Ni (Fm-3m, polycrystal): V content at which ferromagnetism in Ni vanishes; the Curie temperature (630 K in pure Ni) and the spontaneous moment fall nearly linearly with added V | lab-measured | value 11.6 at.% V